Table 3. Band gap of some solids
Material	Eg (eV)
Ce7Ni3	0
Ce3Cl(SiS4)2	2.77
CeIrAl4Si2	0
Ce2Rh3Si5	0